Laboratory data

Measurements on SiO2 (P3221, from the elastic constants, on a single crystal) yield a transverse speed of sound of 4 km/s. Measurements on Sc2O3 (Ia-3, polycrystal, 99.8% dense) yield a transverse speed of sound of 4.8 km/s. Measurements on Ge0.94Bi0.06Te (R3m, doped, rhombohedral, 300 K) yield a transverse speed of sound of 1.8 km/s. Measurements on ZrCoSb (F-43m, ceramic, half-Heusler) yield a transverse speed of sound of 3.1 km/s. By experiment, one obtains for Ge0.87Mn0.05Sb0.08Te (R3m, rhombohedral) a transverse speed of sound of 1.9 km/s. Measurements on Re (P63/mmc, polycrystal) yield a transverse speed of sound of 2.9 km/s. By experiment, one obtains for LuNi0.88Co0.12Sb (F-43m, 295 K) a transverse speed of sound of 2.5 km/s. By experiment, one obtains for AgInSe2 (I-42d, by ultrasonic resonance interference, on a polycrystal) a transverse speed of sound of 1.5 km/s.